Hg3TaF6
Band gap: 0 eV

Ta3Pb
Band gap: 0 eV

Ta5Ge3
Band gap: 0 eV

(TaSe4)2I
Band gap: 0.26 eV

CrTaO4
Band gap: 2.82 eV

CaTaO2N
Band gap: 2.4 eV

TaSe2
Band gap: 0 eV

RbNdTa2O7
Band gap: 4.54 eV

CuTa2O6
Band gap: 2.4 eV

LiTa3(Bi2O7)2
Band gap: 3.5 eV